What is the energy gap of niobium(II) oxide (NbO)? It has none, as it is a metal.

How wide is the energy gap in ceria? It's 3.2 eV.

PrO2 has an energy gap of 2.0 eV.

Cd0.5Ca0.5O is known to have an energy gap of 2.83 eV.